GeS0.79Se0.21 exhibits a forbidden gap of around 1.49 eV. The accepted value for the forbidden gap of LaTmS3 is around 1.6 eV.